| Material | $E_g$ (eV) |
|---|---|
| silver aluminium sulfide (AgAlS2) | 3.13 |
| silver chromium diselenide | 0.5 |
| Ag3Sb | 0 |
| Ag2CdSiS4 | 2.56 |